The band gap is 2.19 eV for Ga0.8In1.2Se3 and 1.05 eV for CuCd2InSe4.